Sr2ZnSn2OS6's band gap is 3.52 eV.

SrP2's band gap is 1.3 eV.